The band gap is 3.65 eV for Lu0.5Nd0.5VO4, 0 eV for LuRh4B4, 3.7 eV for ZnLu2S4, 2.38 eV for MgY2S4, 0.22 eV for MgTi(NiSb)2, 3.43 eV for LiMgVO4, 5.96 eV for Sr3MgSi2O8, 2.5 eV for MgYb2S4, 7.21 eV for Sr2Mg(BO3)2 and 1.68 eV for Mg2NiH4.